Laboratory data

In the laboratory, Ni1.0Co1.0P (P-62m) shows a unit cell of a = 5.851 Å.
In the laboratory, C3H3I (P-1, 262 K) shows a unit cell of 13.91 Å³ per atom.
According to lab measurements, Eu2CuTe2S2O14 (P-1, 298 K) has a unit cell of 13.73 Å³ per atom.
According to lab measurements, InCrO3 (Pnma, powder, 1.5 K) has a unit cell of a = 5.354 Å, b = 7.548 Å, c = 5.16 Å.
According to lab measurements, RbHSeO4 (P1) has a unit cell of 16.14 Å³ per atom.
In the laboratory, Ba3Co10O17 (R-3m, 296 K) shows a unit cell of a = 5.69 Å, c = 35.937 Å, 11.20 Å³ per atom.
In the laboratory, Nd2Te4O11 (C2/c) shows a unit cell of 15.18 Å³ per atom.
In the laboratory, Ca2Zn3Si3PbO12 (P21/c) shows a unit cell of 13.20 Å³ per atom.
According to lab measurements, NH12CoC6PO9 (P-1, 110 K) has a unit cell of 9.84 Å³ per atom.
In the laboratory, CaAlSiH (P3m1, powder) shows a unit cell of a = 4.133 Å, c = 4.761 Å.
According to lab measurements, Mn0.5Fe0.5PS3 (C2/m, monoclinic layered honeycomb, random Mn/Fe, 300 K) has a unit cell of a = 6.014 Å, b = 10.417 Å, c = 6.759 Å.
According to lab measurements, C2H2O (P-1, 298 K) has a unit cell of 9.67 Å³ per atom.
In the laboratory, CrSBr (Pmmn, orthorhombic layered, 10 K) shows a unit cell of a = 3.511 Å, b = 4.746 Å, c = 7.916 Å.
In the laboratory, Cd2AgAu (Fm-3m) shows a unit cell of a = 6.646 Å, 18.35 Å³ per atom.
According to lab measurements, ZnFe5O8 (Fd-3m) has a unit cell of a = 8.429 Å.
According to lab measurements, In0.9983Cd0.0017Se (R3m, 3-layer polytype) has a unit cell of a = 4.004 Å, c = 24.96 Å.